Values from experiment

Researchers measured NdGaO3 (Pnma, 77 K) and found that its elastic constant C22 is 259.6 GPa.
Researchers measured NdScO3 (Pnma) and found that its elastic constant C22 is 281.5 GPa.
When CH4N2S (Pnma, 293 K) is measured, the elastic constant C22 is 25.37 GPa.
Researchers measured In4Se3 (Pnnm) and found that its elastic constant C22 is 66.5 GPa.
When CsCSN (Pnma) is measured, the elastic constant C22 is 20.6 GPa.